| Material | Band gap (eV) |
|---|---|
| Y3Pd | 0 |
| LuPd3 | 0 |
| FePd3 | 0 |
| Pd16S7 | 0 |
| V3Pd | 0 |
| PdSe | 0.2 |